GaPt is a metallic conductor, and has no bandgap.

Take the bandgap of Ga0.5In0.5As to be about 0.72 eV.

Another example is GaV4Se8, with a bandgap of approximately 0.17 eV.

Another example is Li0.95Zn0.05Ge1.95Ga0.05N3, with a bandgap of 3.81 eV.